Some typical values of the gap are 0 eV for CaPd2As2, 2.12 eV for P2Pd3S8, 0.22 eV for SrPd3O4, 0 eV for Ta3Pd3Te14, 0 eV for GePdYb and 0.08 eV for GdPdBi.